Consider GdBrH2, which has a band gap of about 2.66 eV. GdTe is a metallic conductor, and has no band gap. The band gap in Ca2GdSbO6 amounts to about 4.7 eV. The conduction band of Gd2SnSe5 lies approximately 1.7 eV above its valence band. It takes 4.46 eV to lift an electron across the band gap of Ba2GdSbO6. The accepted value for the band gap of Gd2CCl2 is 0.39 eV.